{"formula": "H6C3SNO2 (P212121, 150 K)", "source": "measured", "unit cell": "a = 6.602 Å, b = 7.922 Å, c = 18.167 Å, 9.14 Å³ per atom"}
{"formula": "Ba0.9Sr0.1MoO4 (I41/a)", "source": "measured", "unit cell": "c = 12.69 Å"}
{"formula": "Zr7Ni10 (Cmce, 293 K)", "source": "measured", "unit cell": "a = 12.381 Å, b = 9.185 Å, c = 9.221 Å, 15.42 Å³ per atom"}
{"formula": "CsC3N3O (P21/c, 296 K)", "source": "measured", "unit cell": "18.08 Å³ per atom"}
{"formula": "Rb2UBr6 (P21/c, powder, monoclinic low-temperature phase, 4.2 K)", "source": "measured", "unit cell": "a = 7.637 Å, b = 7.767 Å"}
{"formula": "LaTiGe (P4/nmm, powder)", "source": "measured", "unit cell": "a = 4.157 Å"}
{"formula": "Al2Au (Fm-3m)", "source": "measured", "unit cell": "a = 6 Å, 18.00 Å³ per atom"}
{"formula": "La2NiRuO6 (P21/c)", "source": "measured", "unit cell": "12.28 Å³ per atom"}
{"formula": "LiCH3SO3 (C2/m, monoclinic C2/m, 150 K)", "source": "measured", "unit cell": "a = 7.818 Å, b = 7.457 Å, c = 6.529 Å"}
{"formula": "Mn4Si7 (P-4c2)", "source": "measured", "unit cell": "a = 5.526 Å, c = 17.516 Å, 12.16 Å³ per atom"}
{"formula": "CoMoH8C2N2O4 (P21/c, 293 K)", "source": "measured", "unit cell": "9.64 Å³ per atom"}
{"formula": "Au1.04V0.96 (Fm-3m)", "source": "measured", "unit cell": "a = 3.986 Å"}
{"formula": "H14PdC4N2Cl4 (P21/c, 293 K)", "source": "measured", "unit cell": "10.59 Å³ per atom"}
{"formula": "Rb2LiLaB2O6 (P21/c, 296 K)", "source": "measured", "unit cell": "15.03 Å³ per atom"}
{"formula": "MnB3H7C4BrO4 (Pnma)", "source": "measured", "unit cell": "a = 15.426 Å, b = 7.658 Å, c = 9.084 Å, 13.41 Å³ per atom"}
{"formula": "Ce2Te4O11 (C2/c)", "source": "measured", "unit cell": "15.55 Å³ per atom"}
{"formula": "C51H33Cl3O4S4 (P1, 150 K)", "source": "measured", "unit cell": "11.00 Å³ per atom"}
{"formula": "BaFe2S3 (Cmcm, 4 K)", "source": "measured", "unit cell": "c = 5.273 Å"}
{"formula": "C3H5O2N5 (C2/c, 296 K)", "source": "measured", "unit cell": "10.10 Å³ per atom"}
{"formula": "UFeS3 (Cmcm, 296 K)", "source": "measured", "unit cell": "a = 3.801 Å, b = 11.615 Å, c = 8.702 Å"}
{"formula": "Pd2.752Au0.380Sn0.868 (Pm-3m)", "source": "measured", "unit cell": "a = 3.984 Å"}
{"formula": "PH5C4N2O3 (P21/c, 293 K)", "source": "measured", "unit cell": "10.90 Å³ per atom"}
{"formula": "CH2 (P21/c, 150 K)", "source": "measured", "unit cell": "7.93 Å³ per atom"}
{"formula": "CeNiSn (Pna21)", "source": "measured", "unit cell": "a = 7.542 Å, b = 7.617 Å, c = 4.601 Å, 22.03 Å³ per atom"}